NaFe(WO4)2 has a wider band gap (2.3 eV) than NaV2O5 (0.9 eV). With a band gap of around 5.9 eV, sodium iodide (NaI) is an insulator. The conduction band of Na8Pb2(Ge2S6)2 lies 2.43 eV above its valence band. The conduction band of NaIn5S8 lies approximately 2.4 eV above its valence band. Sodium fluoride (NaF) is an insulator. Its band gap is 11.5 eV.